Na0.3K0.7Ag2PS4 is a semiconductor with a bandgap of 2.89 eV. K2Ag2SnS4 exhibits a bandgap of about 2.66 eV. Another example is Cs2TiAg2S4, with a bandgap of 2.44 eV. The bandgap in Ag2Ta4O11 amounts to 3.9 eV. Consider Ag2BaSnSe4, which has a bandgap of about 1.42 eV. The valence and conduction bands of Cu0.75Ag0.2InTe2 are separated by 0.93 eV. AgSbS2 possesses a bandgap of approximately 1.72 eV. The valence and conduction bands of Ag3CuS2 are separated by 1.05 eV. The conduction band of CsAgPSe3 lies approximately 2.55 eV above its valence band. The valence and conduction bands of Ag2SO4 are separated by approximately 3.86 eV.